Experimental results

composition	melting point (lab-measured) [K]
NdPO4 (P21/c)	2248
Am (Im-3m)	1448
InP (F-43m)	1335
AlCl3 (C2/m)	466
Li2WO4 (R-3, powder)	1018
Tl9SbTe6 (I4/m, polycrystal)	790
Cl2O7 (C2/c)	182
La2Ti2O7 (Cmcm)	2063
Cl3OV (Pnma)	197
Ba2ScNbO6 (Pm-3m)	2438
NaCl (Fm-3m)	1075
Mg(GaO2)2 (Fd-3m)	2203
Rh3(PbSe)2 (R-3m, powder)	1121
GdZn (Pm-3m, polycrystal)	1293
TcAgO4 (I41/a, powder)	750
ThCl4 (I41/amd)	1042